| Material | Eg (eV) |
|---|---|
| dibismuth trimolybdenum dodecaoxide | 2.88 |
| NbAgSe2O7 | 3.12 |
| Ba3(VO4)2 | 3.8 |
| Ag5Pb2O6 | 0 |
| Al2O3 (sapphire) | 9.0 |
| BaPd(IO3)4 | 1.97 |
| dysprosium orthoniobate | 4.93 |
| ZnBaOS | 3.9 |
| yttrium indium oxide (YInO3) | 3.8 |
| BBO | 6.2 |